Sr2WO5
Bandgap: 4.0 eV

Cu6GeWSe8
Bandgap: 1.59 eV

Nd3WO6Cl3
Bandgap: 3.66 eV

tungsten diboride
Bandgap: 0 eV

KGd(WO4)2
Bandgap: 4.3 eV

OsW
Bandgap: 0 eV